Consider Y2S3, which has a forbidden gap of around 2.58 eV. The forbidden gap of Y5Si3 is 0 eV, as it is metallic. Consider Y4O4Se2.83, which has a forbidden gap of 1.28 eV. With a forbidden gap of approximately 1.36 eV, Ba2YInTe5 is a semiconductor.